Ba2SnS5
Band gap: 2.38 eV

Sn2SbSe2I3
Band gap: 1.22 eV

SnSe2
Band gap: 1.0 eV

Cs2SnCl2.57Br3.43
Band gap: 3.51 eV

Sn4Ir
Band gap: 0 eV

La2SnSe5
Band gap: 1.65 eV

Ca2Sn
Band gap: 0.9 eV

SiSn2S4
Band gap: 2.0 eV

CsSnI2Br
Band gap: 1.4 eV

SnBr2
Band gap: 3.4 eV